Pb0.85Sn0.15Te is known to have a bandgap of about 0.11 eV. Cs₄PbI₆ is known to have a bandgap of 3.38 eV. PbGd₂Te₄'s bandgap is 0.46 eV. For La₂PbSe₄, Eg = 1.26 eV. The bandgap of Pb₂P₂S₆ is around 2.57 eV. Pb0.6Ge0.4Se's bandgap is around 0.4 eV. PbBi₂O₆ possesses a bandgap of approximately 1.92 eV. Pb2.8SBr1.8I1.9 has a bandgap of 2.29 eV. Ag₇PbP₃S₁₂ and Pb₃Nb₄O₁₃ have bandgaps of 2.09 and 2.95 eV, respectively.